Some typical values of the band gap are 3.32 eV for Cs2SnI0.43Cl5.57, 7.0 eV for LaCl3, 2.1 eV for Bi1.5Sb0.5YO4Cl, 2.88 eV for Cs3Sb1.86Bi0.14Cl9, 3.0 eV for Cs3Sb2Cl9 and 4.27 eV for CsPb2Cl5.